Table 2. Band gap of some solids
Material	$E_g$ (eV)
Bi4Cl3IO4	2.24
Bi2Fe4O9	2.1
AgSb0.3Bi2.7S5	0.6
Bi2Rb	0
Bi2Te1.584S1.416	0.2
Bi2BrIO2	1.86